| formula | bulk modulus [GPa], measured |
|---|---|
| CaSiO3 (C2/c) | 86 |
| NbC (Fm-3m, powder) | 281 |
| TiFeO3 (R-3, powder) | 181 |
| FePt (P4/mmm, powder, L1_0 tetragonal, 300 K) | 231 |
| W (Im-3m, 295 K) | 311.2 |
| Cr2O3 (R-3c, powder) | 231 |
| SiC1.017B0.015 (P63mc, 6-layer polytype, 98% dense, 293 K) | 203 |
| CaFeSi2O6 (C2/c) | 118 |